Some typical values of the band gap are 4.12 eV for SmInO3 and 4.6 eV for strontium pyrotantalate.